YNbO4 has an energy gap of about 4.4 eV. For YIr2Si2, the energy gap is zero. YV2Al20 is a metal, with no energy gap. The accepted value for the energy gap of Y2GdSbO7 is 2.44 eV. Ge10Ir4Y5 has an energy gap of 0 eV. It is a metal. Y2C3 is metallic, so its energy gap is 0 eV.